Another example is CuAl0.5Ga0.5Se2, with a forbidden gap of 2.21 eV.

Nb3Al has no forbidden gap: it is a metal.